The bandgap is 0 eV for MoNiP, 0 eV for Pa, 2.67 eV for PbFe0.5Nb0.5O3, 4.83 eV for RbPb2Cl5, 1.75 eV for Sr2PbO4 and 0 eV for AuPb2.